| Compound | E_g (eV) |
|---|---|
| Li2Co(WO4)2 | 2.96 |
| LiNb0.75Ta0.25O3 | 4.1 |